Nb0.6Ir0.4
Band gap: 0 eV

Ca₃Ir₄Sn₁₃
Band gap: 0 eV

IrMo₃
Band gap: 0 eV

K0.3MoO3
Band gap: 0.15 eV

KSrPS₄
Band gap: 3.92 eV

KCa₂Nb₃O₁₀
Band gap: 3.5 eV